The band gap of W3Si is 0 eV, as it is metallic.

The band gap of W3P is 0 eV, as it is metallic.

OsW2 has no band gap: it is a metal.

For CsTi0.5W1.5O6, $E_g$ = 3.5 eV.